Experimental results

Experiment gives ZrTiO4 (Pbcn, along c, 298 to 873 K) a linear thermal expansion coefficient of 6.9 10⁻⁶/K.
Experiments find that CuNi(CN)4 (Cmcm, powder, in the basal plane, 295 K) has a linear thermal expansion coefficient of -9.7 10⁻⁶/K.
Experiment gives ErVO4 (I41/amd, 300 to 395 K) a linear thermal expansion coefficient of 4.7 10⁻⁶/K.
Experiment gives SrWO4 (I41/a, along c, 303.15 to 773.15 K) a linear thermal expansion coefficient of 19 10⁻⁶/K.
Experiments find that InSb (F-43m, 300 K) has a linear thermal expansion coefficient of 5 10⁻⁶/K.
Experiment gives Ti0.88Nb0.12 (Cmcm, orthorhombic alpha'' martensite, along a, 323 to 783 K) a linear thermal expansion coefficient of 47 10⁻⁶/K.
Experiments find that Co2V2O7 (P21/c, ceramic, monoclinic, 293 to 773 K) has a linear thermal expansion coefficient of 9.2 10⁻⁶/K.
Experiment gives TmAl2.997Cr0.003B4O12 (R32, doped, huntite, 300 to 1073 K) a linear thermal expansion coefficient of 6.4 10⁻⁶/K.